Reported measurements

composition, source, nanoindentation hardness [GPa]
"Ti2.08Ni2Sn0.92 (P42/mnm, load 0.01 N, 295 K)", measured, 11